Li6PS5I has a 3.91 eV gap. Going from RhI3 to Sn2SbSe2I3, the gap rises from 1.2 eV to 1.22 eV. Consider Ba0.999Eu0.001ClI, which has a gap of 6.26 eV.